| Crystal | Eg (eV) |
|---|---|
| Bi0.3Sb1.7Te3 | 0.2 |
| Bi₂Mo₂O₉ | 3.1 |
| AgBiTe₂ | 0.3 |
| BiOI | 1.79 |
| Hg₄BiSe₂Cl₅ | 2.53 |
| Bi₂W₂O₉ | 3.0 |